Going from Cr2Ge2Te6 to chromium antimony trisulfide, the energy gap rises from 0.6 eV to 0.9 eV.

The conduction band of lead chromate (PbCrO4) lies 2.3 eV above its valence band.

With an energy gap of 2.05 eV, Bi2CrO6 is a semiconductor.

The conduction band of chromium(III) sulfide (Cr2S3) lies 0.9 eV above its valence band.

The energy gap of chromium gallium carbide (Cr2GaC) is 0 eV, as it is metallic.